Values from experiment

| formula | value [eV], lab-measured |
|---|---|
| InCuSe2 (I-42d): Activation energy for lattice diffusion of dilute Na (0.3-1.7e18 cm-3) in near-stoichiometric CuInSe2 (Cu/In = 0.98), from two temperatures only (420 and 480 degC); attributed to interstitial Na moving between Cu sites, not to Na on In sites | 0.74 |
| LaPO4 (P21/c, polycrystal): Activation energy of proton (H interstitial) conduction in LaPO4 with 2% Sr on La, from the Arrhenius slope of the conductivity at 500-600 °C in a humid atmosphere; a barrier to transport, not a formation energy | 0.86 |
| BaSnO3 (Pm-3m, polycrystal): Band gap reached when Er replaces Ba in Ba1-xErxSnO3 ceramics (series of nominal x = 0, 0.05, 0.10, 0.15, 0.20): it widens from 3.2 eV to 3.3 eV, a rise of about 0.1 eV reported as the same for all the doped samples | 3.3 |
| GaN (P63mc, film): Height of the donor (+/0) level of dilute C on the N site above the valence-band maximum (positive = above the edge), from hole trap Ha | 0.29 |
| Cu3Au (Pm-3m): Migration energy (hopping barrier, not formation energy) of a vacancy in Cu3Au, approximate; from electrical resistivity, which does not tell Cu-site from Au-site vacancies | 0.9 |
| ZnSnP2 (I-42d): Thermal activation energy of holes from the native acceptor attributed to the Zn-on-Sn antisite; positive means the level lies above the valence band maximum | 0.105 |
| BN (F-43m): Photon energy of the BN-1 in-gap emission line that electron irradiation creates in cubic BN; the centre is thought most probably to include a boron interstitial (tentative assignment, by analogy with diamond). An optical transition energy, not a level measured from a band edge | 3.29 |
| CaF2 (Fm-3m): Activation energy for reorientation of the pair of Gd3+ on a Ca site and its nearest-neighbour interstitial F- (tetragonal centre), by jumps of the interstitial, in CaF2 with 0.01 to 0.27 mol% GdF3 | 0.44 |
| TiO (C2/m, polycrystal, 295 K): Threshold energy to knock a Ti atom off its site, leaving a Ti vacancy, in ordered monoclinic TiO (Ti5O5) under electron irradiation at room temperature: upper end of the measured 6.0-7.5 eV bracket (a kinetic displacement threshold, not a vacancy formation energy) | 7.5 |
| KTaO3 (Pm-3m, film, 295 K): Indirect band gap of tetragonal ferroelectric KTaO3 (c-phase, polar along [001], i.e. P4mm), stabilised as a 4-10 nm film by -2.1% biaxial compression on SrTiO3(001), at room temperature; the cubic Pm-3m crystal measured in the same work has 3.55 eV, so the gap is wider in the tetragonal film | 3.9 |
| CdF2 (Fm-3m): Thermal binding energy of the deep, two-electron (DX-like) state of dilute In in semiconducting CdF2, counted downward from the conduction-band bottom; taken from the activation energy (0.24 ± 0.01 eV) of the depletion-layer conductance above 200 K | 0.24 |
| Fe3Si (Fm-3m): Effective formation enthalpy of a thermal vacancy in Fe-rich off-stoichiometric Fe3Si (Fe79Si21) in the ferromagnetic state, up from 0.77 eV at stoichiometry (positive = energy cost) | 1.11 |
| Si (Fd-3m): Donor level of dilute interstitial (not substitutional) Mo in silicon, height above the valence band edge, by carrier lifetime spectroscopy | 0.317 |
| InP (P63mc, nanostructure): Effective hydrostatic deformation potential of the band gap (A transition) of wurtzite InP, the gap change per unit relative volume change, derived from the measured room-temperature pressure shift of the photoluminescence; negative means the gap widens as the volume shrinks (uncertainty 0.04 eV) | -6.12 |
| AlCuSe2 (I-42d, 77 K): Bowing of the band-edge (A) exciton energy of bulk CuAl(1-x)Ga(x)Se2 crystals over x = 0 to 1, as the coefficient c in E = (1-x)E(CuAlSe2) + xE(CuGaSe2) + c x(1-x); negative means the alloy lies below the straight line between the end members | -0.28 |
| SiC (F-43m, 15-layer polytype): Lowest indirect exciton gap of SiC in the rhombohedral 15R polytype (R3m, 40% hexagonality), up from 2.390 eV in zinc-blende 3C-SiC; the gap itself, not the difference | 2.986 |
| AlN (P63mc, film, (10-10) face): Depth of the minimum of the empty Al dangling-bond surface state below the bulk conduction band edge on the clean cleaved AlN (10-10) surface (positive means inside the band gap; uncertainty 0.5 eV) | 1.1 |
| AlSb (F-43m): Bowing parameter c of the direct (Gamma) band gap of Al(1-x)In(x)Sb at room temperature, defined by Eg = linear interpolation - c*x*(1-x), so the gap lies below the straight line between AlSb and InSb. Electroreflectance value of Isomura et al. (1974), which the quoting authors doubt because the samples had steep composition gradients | 0.43 |
| MgO (Fm-3m): Peak photon energy of the broad sub-gap optical absorption band of the neutral Li acceptor in MgO ([Li]0: Li on a Mg site with a hole trapped on a neighbouring oxygen), at about 0.04 at.% Li | 1.8 |
| TiO2 (P42/mnm, powder): Band gap of Ga-doped TiO2, slightly up from 3.06 eV undoped, across a series with nominal Ga fraction from 0 to 0.10 | 3.09 |
| SiC (P63mc, 4-layer polytype): Activation energy of the effective (trap-limited) diffusivity of sodium in p-type 4H-SiC, from sodium profiles after anneals at 1200 to 1800 degC; a positive barrier that includes release from traps, not a formation or substitution energy | 4 |
| GdAl2 (Fd-3m, doped, cubic Laves MgCu2 type): transfer enthalpy of In from Gd site to Al site (Al site higher) | 0.343 |
| WO3 (P21/c, film): Optical band gap of room-temperature monoclinic WO3 (P21/n, JCPDS 43-1035), the reference for 2.88 eV in hexagonal WO3 made by the same route | 2.72 |
| SiC (P63mc, 4-layer polytype): Height above the valence-band edge of the lower group of oxygen-related donor levels in O-implanted 4H-SiC, lower end of a 2.84-2.88 eV range that varies with dose and anneal; dilute O, with O on a C site proposed as the centre's core | 2.84 |
| GaAs (F-43m, film, 300 K): Bowing parameter b (coefficient of x squared) of the direct gap of GaAs1-xPx at room temperature, from layers with x = 0.07 to 0.39 and literature end points; positive means the gap lies below the straight line from GaAs to GaP | 0.235 |
| Pt (Fm-3m, surface, (111) face, fcc): work function change relative to clean Pt(111), 3 ML Ag, saturation value, area average | -1.37 |
| SiC (P63mc, 4-layer polytype): depth below the conduction-band edge of the donor level of dilute N on the hexagonal site of 4H-SiC | 0.053 |
| EuO (Fm-3m, 295 K): Thermal activation energy of conduction at room temperature (paramagnetic) in Eu-rich EuO, ascribed to electrons freed from O-vacancy donors; it equals the donor's depth below the conduction band or half of it | 0.3 |
| GaSb (F-43m): Surface band gap, by scanning tunnelling spectroscopy, of the precipitate-free matrix of Ru-doped GaSb (about 1e19 Ru atoms per cm3 added to the melt, little of it entering the lattice); unchanged from the about 0.8 eV found the same way in undoped GaSb | 0.8 |
| Al2O3 (R-3c, 300 K): Peak photon energy of the sub-gap emission band that dilute Sc3+ on Al sites adds to corundum, at 300 K, excited in the Sc absorption band at the host's absorption edge (7.5-9 eV) | 5.55 |
| La2O3 (Ia-3): Optical band gap of La2O3 in its ordinary hexagonal A-type phase (P-3m1); the gap itself, not a difference from the cubic Ia-3 phase | 5.5 |
| GaP (F-43m): First acceptor level (-/0, Fe2+/Fe3+) of dilute Fe on the Ga site of GaP, above the valence-band top, from absorption in a p-i-n diode | 0.86 |